Cs2NaYI6
Band-gap energy: 3.65 eV

NaSbS2
Band-gap energy: 1.73 eV

NaRhO2
Band-gap energy: 1.8 eV

NaSbO3
Band-gap energy: 3.6 eV